Measured properties

H5ClO2 (P21/c) was studied experimentally, and its unit cell equals 9.90 Å³ per atom. SiO2 (P41212, 295 K) was studied experimentally, and its unit cell equals a = 4.972 Å, c = 6.922 Å. As measured, Al3CoFeNi (Pm-3m) is found to have a unit cell of a = 2.867 Å. Nb3Rh (Pm-3n) was studied experimentally, and its unit cell equals a = 5.115 Å, 16.73 Å³ per atom. Ba3AlS4Br (Pnma, 296 K) was studied experimentally, and its unit cell equals a = 12.374 Å, b = 9.573 Å, c = 8.461 Å, 27.84 Å³ per atom. As measured, CeAlPt (Pnma) is found to have a unit cell of a = 7.205 Å, b = 4.471 Å, c = 7.78 Å, 20.89 Å³ per atom. As measured, BaCu9Si4 (I4/mcm) is found to have a unit cell of a = 8.198 Å, c = 11.735 Å, 14.08 Å³ per atom. As measured, Eu5In1.37Ga0.63Sb6 (Pbam, orthorhombic Pbam Zintl phase, 163 K) is found to have a unit cell of a = 14.52 Å, b = 12.514 Å, c = 4.6 Å. As measured, InPO4 (Cmcm, powder) is found to have a unit cell of a = 5.321 Å, b = 8.01 Å, c = 6.795 Å. As measured, KCu3S2 (C2/m) is found to have a unit cell of a = 14.773 Å, b = 3.946 Å, c = 8.182 Å. Ca2CO3F2 (Pbcn) was studied experimentally, and its unit cell equals a = 7.65 Å, b = 7.55 Å, c = 6.548 Å, 11.82 Å³ per atom. As measured, NaSrCo2F7 (Fd-3m, 300 K) is found to have a unit cell of a = 10.577 Å.